CsDyZnS3's energy gap is approximately 3.84 eV. With an energy gap of approximately 0.78 eV, TlTaS3 is a semiconductor.